Table 6. Band gap of some solids
Material	Eg (eV)
PrRu4As12	0
InAs0.81P0.19	0.56